Laboratory data

Sb2O5 (C2/c, 298 K) by measurement -> formation enthalpy -971.9 kJ/mol
LaZn5 (P6/mmm, powder, 298 K) by measurement -> formation enthalpy -188.4 kJ/mol